The conduction band of ZnP₂ (P41212) lies approximately 2.21 eV above its valence band. RbTiPO₅ is known to have a band gap of 3.35 eV. AgAlP₂Se₆ (E_g = 2.42 eV) is a semiconductor. The conduction band of Cu₂PHO₅ lies around 3.2 eV above its valence band.